Experimental results

C4H2O7N10 (Pc, 173 K) by measurement -> unit cell 10.80 Å³ per atom
CaSi2N2O2 (P21) by measurement -> unit cell 12.24 Å³ per atom
C2H2N3SF5 (P21/c, 90 K) by measurement -> unit cell 11.42 Å³ per atom
P2W3O13 (Pnma) by measurement -> unit cell a = 11.987 Å, b = 5.32 Å, c = 15.55 Å, 13.77 Å³ per atom
Dy3Co3.25Al0.75 (Cmcm, 295 K) by measurement -> unit cell a = 4.079 Å, b = 10.084 Å, c = 12.959 Å
Ce2W3O12 (C2/c) by measurement -> unit cell 14.71 Å³ per atom
H5C5Br2N (Pca21, 293 K) by measurement -> unit cell a = 14.256 Å, b = 4.606 Å, c = 10.758 Å, 13.59 Å³ per atom
Ba5Co5ClO13 (P63/mmc) by measurement -> unit cell a = 5.698 Å, c = 24.469 Å, 14.33 Å³ per atom
Ca3V2O8 (R3c, powder, trigonal whitlockite-related, hexagonal setting, 298 K) by measurement -> unit cell a = 10.812 Å, c = 38.026 Å
Cd4SiS6 (Cc) by measurement -> unit cell 22.78 Å³ per atom
CdCr2O4 (Fd-3m, powder, cubic spinel, 300 K) by measurement -> unit cell a = 8.596 Å
H8C2N5ClO (P-1, 120 K) by measurement -> unit cell 9.67 Å³ per atom